- Mg3Sb1.99Te0.01 (P-3m1, calorimetric): Debye temperature (measured) 230 K
- CoCu2SnS2Se2 (I-42m, 97% dense, elastic): Debye temperature (measured) 267.6 K
- Au0.65Pt0.35Te2 (P-3m1, trigonal CdI2-type, calorimetric): Debye temperature (measured) 187.3 K
- Rh3Bi14 (Fddd, by heat capacity, on single crystals): Debye temperature (measured) 114 K
- Fe0.224Ni0.776 (Fm-3m, elastic): Debye temperature (measured) 478 K
- LaFe4Sb12 (Im-3, polycrystal, calorimetric): Debye temperature (measured) 314 K
- LiC6 (P6/mmm, calorimetric): Debye temperature (measured) 590 K
- PuRh2 (Fd-3m, calorimetric): Debye temperature (measured) 190 K
- ZnNi3N (Pm-3m, calorimetric): Debye temperature (measured) 336 K
- BN (F-43m, calorimetric): Debye temperature (measured) 1860 K
- LaPtSi (I41md, polycrystal, calorimetric): Debye temperature (measured) 245 K
- BaMn2Sb2 (I4/mmm, tetragonal ThCr2Si2-type, calorimetric): Debye temperature (measured) 202 K